Experimental results

compound	bulk modulus (lab-measured) [GPa]
Re (P63/mmc, hcp)	372